RbEr₂AsS₇ has a band gap of approximately 2.42 eV. In0.91Ga0.09As's band gap is 0.47 eV.